| Crystal | $E_g$ (eV) |
|---|---|
| Rb₂ZrCl₄Br₂ | 3.78 |
| Rb₂SnBr₃Cl₃ | 3.14 |
| DyOBr | 5.41 |
| sodium bromate (NaBrO₃) | 4.85 |
| LaBrC | 0 |
| triniobium octabromide | 0.37 |
| bismuth tellurium bromide (BiTeBr) | 0.62 |
| Hg₃AsS₄Br | 2.43 |
| Cs₂SnGeBr₆ | 1.9 |
| ditellurium bromide | 0.6 |